Values from experiment

According to lab measurements, La3Pd20As6 (Fm-3m, polycrystal, calorimetric) has a Debye temperature of 226 K.